Consider Li0.016Ni0.984O, which has a band gap of around 3.85 eV.

What is the band gap of LiAlSe2? It is 3.6 eV.